The energy gap is 2.2 eV for CdSiP2, 2.7 eV for Cd3PCl3, 0 eV for LaNiPO, 8.1 eV for YPO4, 2.92 eV for KAg2PS4 and 2.03 eV for GaP0.5As0.5.